Cu2PbSiS4 has a band gap of about 1.69 eV. Another example is Pb3P2S8, with a band gap of 2.4 eV. What is the band gap of Zn3Pb3TeP2O14? It is 4.9 eV. Pb0.4Ca0.3Sr0.3MoO4 possesses a band gap of 3.4 eV. BaPb3 is metallic, so its band gap is 0 eV. The band gap of Pb0.9Cd0.1I2 is 2.4 eV.